For EuPt4Ge12, the band gap is zero. LaPt2Ge2 is a metallic conductor, and has no band gap. PtCo has a band gap of 0 eV. It is a metal. Pt3In2 is metallic, so its band gap is 0 eV. Pt3Y7 is a metal ($E_g$ = 0 eV). The band gap of Pb4Pt is 0 eV, as it is metallic. Au0.5Pt0.5 has a band gap of 0 eV. It is a metal. Pt is metallic, so its band gap is 0 eV. ThPt2 has a band gap of 0 eV. It is a metal. What is the band gap of PtFe? It has none, as it is a metal.